The accepted value for the bandgap of RbPb2Cl2Br3 is around 3.62 eV. With a bandgap of 1.44 eV, RbCuZrS3 is a semiconductor. The conduction band of Rb4Pb(PSe4)2 lies 2.22 eV above its valence band. Rb2Ag2GeSe4 possesses a bandgap of 1.83 eV. The conduction band of rubidium chloride lies around 8.29 eV above its valence band. RbHfCuSe3 is characterized by a bandgap of about 1.2 eV. Rb2Au2Cd2S4 has a 2.81 eV bandgap. The accepted value for the bandgap of RbEr2AsS7 is around 2.42 eV. What is the bandgap of rubidium hexachlorostannate(IV)? It is 4.42 eV. Rubidium graphite has a bandgap of 0 eV. It is a metal.